| Material | Eg (eV) |
|---|---|
| Pt0.5Ni0.5 | 0 |
| yttrium platinum antimonide (YPtSb) | 0.16 |
| La3Pt4 | 0 |
| YPtIn | 0 |